| Compound | $E_g$ (eV) |
|---|---|
| OsAs2 | 0.9 |
| ZnGeAs2 | 1.15 |
| InAs | 0.36 |
| AgAsSe2 | 0.9 |
| CuPbAsS3 | 1.33 |
| La5As2S9Cl3 | 2.87 |
| As0.41P0.59 | 0.19 |
| AsI3 | 2.08 |
| RbSnAsS5 | 2.07 |
| ZnSiAs2 | 1.7 |